Band gap
- GaTaO4: 4.61 eV
- CsZnGdTe3: 2.12 eV
- Gd2TiZnO6: 3.8 eV
- Gd3Ga5O12: 5.7 eV